{"formula": "YbPd2Si2 (I4/mmm, falling by 0.06 on cooling to 20 K, by x-ray spectroscopy)", "source": "experimental", "lanthanide valence": 2.9}